Experimental results

GaFeCo2 (Fm-3m, polycrystal): Ferromagnetic Curie temperature of L21 Co2Fe0.25Cr0.75Ga, with three quarters of the Fe replaced by Cr (down from 1093 K in Co2FeGa) | measured | value 692 K
Mn2AlB2 (Cmmm): Néel temperature (antiferromagnetic order) with 35% of the Mn replaced by Fe | measured | value 385 K
NiBr2 (R-3m, film, 1 layer): Ordering temperature of the spin-spiral (helimagnetic, multiferroic) state in a single NiBr2 layer on graphite, taken as the temperature at which the stripe contrast in STM vanishes on warming | measured | value 5.5 K
Mn (I-43m, film): Néel temperature (antiferromagnetic order) of an evaporated α-Mn film with nominally 1 at.% V, down from 90 K in pure α-Mn films | measured | value 72 K
Fe2GeO4 (Fd-3m): Lower Néel temperature of GeFe2O4 from specific heat: first-order onset of a second antiferromagnetic order, which locks to the commensurate propagation vector (2/3, 2/3, 0) on further cooling | measured | value 7.9 K
TiCoO3 (R-3, polycrystal): Antiferromagnetic ordering (Néel) temperature of CoTiO3 with 80% of the Co replaced by Ni (38 K with no Ni) | measured | value 24 K
Mn(GaSe2)2 (I-4, powder): Curie-Weiss temperature θ of α-MnGa2Se4, from χ = C/(T − θ) between 12 and 300 K; the negative sign means net antiferromagnetic exchange between Mn spins | measured | value -23 K
Nb3Al (Pm-3n): Superconducting transition temperature (the value itself, not a shift) of A15 Nb3Al0.95Be0.05, in which 5% of the Al is replaced by Be | measured | value 19.6 K
Mn2Ga2S5 (P-3m1): Spin-freezing temperature of the Mn spins (glassy freezing, with no long-range order down to 2 K), where the zero-field-cooled and field-cooled susceptibilities split in 500 Oe | measured | value 12 K
TmZn (Pm-3m): Ferromagnetic Curie temperature of TmZn under 0.60 GPa of hydrostatic pressure (uniform compression, not biaxial strain), up from 8.4 K at ambient pressure | measured | value 9.1 K
NbB2 (P6/mmm, polycrystal): Superconducting transition temperature (resistive onset) of NbB2 with 50% of the Nb replaced by Mo; pure arc-melted NbB2 showed no superconductivity | measured | value 6.51 K
CrGaCo2 (Fm-3m, polycrystal): Ferromagnetic Curie temperature of L21 Co2CrGa with 25% of the Cr replaced by Fe (up from 495 K without Fe) | measured | value 692 K
Mn2AlB2 (Cmmm): Curie temperature (lower of two steps, into the ferromagnetic phase) with 69% of the Mn replaced by Fe | measured | value 150 K
Fe2O3 (R-3c, film, 150 nm): Approximate Morin temperature (antiferromagnet with spins along c below it, canted weak ferromagnet with spins in the basal plane above it) at the surface of a 150 nm hematite film on sapphire doped with 1% Sn, up from about 200 K in the undoped film; in bulk hematite Sn is reported to lower it instead | measured | value 300 K
EuO (Fm-3m): Ferromagnetic Curie temperature of Eu1-xBaxO with x = 0.070 of the Eu replaced by Ba (pure EuO: 69 K) | measured | value 61.3 K
Pt (Fm-3m): Melting temperature of platinum under a pressure of 27 GPa (±150 K), from the onset of liquid X-ray scattering, up from about 2042 K at ambient pressure | measured | value 3260 K
CuGeO3 (Pmma): Approximate Néel temperature of the antiferromagnetic order induced in CuGeO3 by replacing 2.0% of the Cu (not Ge) with Zn | measured | value 4 K
CuGeO3 (Pmma): Spin-Peierls (chain dimerisation) transition temperature with 2% of the Cu replaced by Co, lower than in the undoped crystal; EPR suggests that only about a tenth of the chains still dimerise | measured | value 12 K
SrRuO3 (Pnma): temperature above which bulk SrRuO3 changes from Imma to I4/mcm | measured | value 825 K
Mn3Pt (Pm-3m, powder): Temperature (±10 K) of the first-order change from triangular to collinear antiferromagnetic order on heating undoped Mn3Pt, the Fe-free reference; this transition is absent with 0.21 to 0.60 Fe per formula unit in place of Mn | measured | value 365 K
Mn3Ge (P63/mmc): Temperature of the spin-reorientation transition within the antiferromagnetic state of Mn-deficient Mn2.94Ge, a transition absent in Mn-rich Mn3.20Ge (approximate) | measured | value 114 K
TiO2 (P42/mnm): Critical temperature of the miscibility gap in rutile Ti1-xSnxO2, at the critical composition of 47 mol% Ti (x = 0.53); below it the solid solution separates into Ti-rich and Sn-rich rutile phases | measured | value 1703 K
InTe (P63/mmc, polycrystal): Superconducting transition temperature (zero resistance, ambient pressure) of stoichiometric InTe in the rocksalt (Fm-3m) structure, which is a metal with no band gap in its normal state | measured | value 3.53 K
GaAs (P63mc, nanostructure): Lower bound on the local ferromagnetic ordering temperature of wurtzite GaAs with 5% of the Ga replaced by Mn: remanence and hysteresis persist up to 33 K. The coupling is confined to regions 15-30 nm across, so the whole is superparamagnetic (blocked below about 17 K), without long-range order | measured | value 33 K